Ti2CuS4 is a metal, with no band gap. Rb2Sn2S8 is known to have a band gap of approximately 2.16 eV. In2S3 and Zn3In2S6 have band gaps of 2.0 and 2.81 eV, respectively. Consider Bi2Te2S, which has a band gap of about 0.22 eV. CuIr2S4 has a 0.15 eV band gap. For Cu2FeSnS4, Eg = 1.5 eV. The valence and conduction bands of GeS0.63Se0.37 are separated by 1.42 eV. The accepted value for the band gap of In8S2.82Te12.18 is approximately 1.12 eV. Ho2S3 has a band gap of 2.58 eV.